Some typical values of the band gap are 1.32 eV for CrAg(PS3)2, 3.08 eV for Er3GaS6, 2.38 eV for MgDy2S4, 1.05 eV for Ag3CuS2, 2.76 eV for AgZnPS4, 2.6 eV for CdLa2S4, 0.1 eV for FeS, 1.6 eV for Cu3DyS3, 3.57 eV for LiInS2 and 0.78 eV for FeAsS.